Table 6. Band gap of some solids
Material	Eg (eV)
dithallium tritelluride	0.7
PbTe0.65Se0.35	0.3
ditellurium bromide	0.6
Bi0.3Sb1.7Te3	0.2